{"formula": "LaCoAsO (P4/nmm, powder)", "source": "experimental", "unit cell": "a = 4.053 Å, c = 8.462 Å"}
{"formula": "RbNiBr3 (P63/mmc)", "source": "experimental", "unit cell": "a = 7.268 Å, c = 6.208 Å, 28.40 Å³ per atom"}